The band gap of Ca6SiGeO2 is 0.84 eV.

Cu1.92Zn0.98Ge0.18Si0.85Se4 possesses a band gap of approximately 1.95 eV.

The band gap of Ag2BaSiSe4 is approximately 1.83 eV.

The band gap of Ir4Lu5Si10 is 0 eV, as it is metallic.

Ce2SiS5 has a band gap of around 2.34 eV.

The valence and conduction bands of Cu2PbSiS4 are separated by 1.69 eV.